Eg(Ag0.5In0.5ZnS2) = 1.95 eV. The accepted value for the band gap of Zn0.83Cd0.17Se is about 2.49 eV. Zn3Ga2Te6 possesses a band gap of 1.53 eV. The band gap in Zn0.24Ga0.76N0.76O0.24 amounts to around 2.78 eV.